compound & method & Néel temperature [K] \\
\hline
CaMnO3 (Pnma) & experiment & 122 \\
ZnCr2Se4 (Fd-3m, by neutron diffraction, on a powder) & experiment & 21 \\
PrMnO3 (Pnma, of the Mn moments, by ac magnetic susceptibility, on a single crystal, for Mn) & experiment & 99 \\
AlMnPt (P63/mmc, by neutron diffraction) & experiment & 300 \\
BaHo2O4 (Pnma, roughly, from the heat capacity, on single crystals) & experiment & 1.2 \\
UGa5Ni (P4/mmm, of the U moments, for U) & experiment & 86 \\
CeP (Fm-3m, from the heat capacity) & experiment & 10.2 \\
PrCo2Si2 (I4/mmm, of the Pr moments, from the specific heat, for Pr) & experiment & 29.7 \\